{"formula": "Pt (Fm-3m, powder, 1473 K): Maximum solid solubility of Y in fcc Pt at 1473 K, approximate (X-ray diffraction shows only Pt at 0.99 at.% Y, and Pt plus Pt5Y at 1.23 at.% Y)", "source": "experimental", "value [at.% Y]": 1}